Yttrium platinum antimonide is characterized by a band gap of 0.16 eV. Another example is K3Sb (α), with a band gap of 1.1 eV. E_g(CdGa4Sb4Te) = 0.8 eV. Another example is Ca5Sb2(NH)2, with a band gap of 1.88 eV. The valence and conduction bands of TiIrSb are separated by approximately 2.4 eV. Gd2FeSbO7 exhibits a band gap of around 2.15 eV.